Eu2MnGe2S6O possesses a band gap of 2.34 eV.

RbZn2BBr2O3 ($E_g$ = 5.79 eV) is an insulator.